The band gap of LaRh3Si2 is 0 eV, as it is metallic.

RhTeCl's band gap is approximately 0.7 eV.